Bandgap
- EuCuAs: 0 eV
- EuPt₄Ge₁₂: 0 eV
- KEuPSe₄: 1.88 eV
- EuAuSb: 0 eV
- EuAu₅: 0 eV
- EuRu₄Sb₁₂: 0 eV
- trieuropium tetrasulfide (Eu₃S₄): 1.7 eV
- K₂EuGeSe₅: 1.84 eV
- EuPdIn: 0 eV
- Eu₂MnGe₂S₆O: 2.34 eV